For Co(IO3)2, E_g = 3.7 eV.

Y2Co17 has a band gap of 0 eV. It is a metal.

What is the band gap of Ti3Co? It has none, as it is a metal.

Consider CoPS, which has a band gap of around 0.4 eV.